How wide is the forbidden gap in RbSmGeSe₄? It's approximately 2.2 eV.

Sm₄Se₃O₄ is a semiconductor with a forbidden gap of about 1.9 eV.

CsSmGeSe₄ is a semiconductor. Its forbidden gap is about 2.2 eV.

It takes 2.2 eV to lift an electron across the forbidden gap of KSmGeSe₄.

Another example is samarium oxide chloride, with a forbidden gap of 4.74 eV.

What is the forbidden gap of samarium (Sm)? It has none, as it is a metal.

For CsCdSmSe₃, E_g = 2.47 eV.

Samarium(II) telluride is a semiconductor whose forbidden gap is 0.63 eV.

Samaria (Sm₂O₃) is a wide-gap material. Its forbidden gap is around 5.0 eV.

Samarium cuprate (Sm₂CuO₄) possesses a forbidden gap of around 1.2 eV.